Measured properties

## SrZnPF (P4/nmm)
Experimental results
unit cell: a = 4.03 Å